MgMo6S8
Band gap: 0 eV

elemental magnesium (Mg)
Band gap: 0 eV